AlSb is characterized by a bandgap of around 1.6 eV. How wide is the bandgap in Ba4In8Sb16? It's 0.1 eV. Another example is PbBi0.4Sb1.6Te4, with a bandgap of 0.16 eV. LaSbSe2O is known to have a bandgap of 1.0 eV.